The band gap is 3.08 eV for Er₃GaS₆, 4.4 eV for SrGa₂S₄, 2.29 eV for Na₂Ga₂SnS₆ and 1.86 eV for TlGaSn₂Se₆.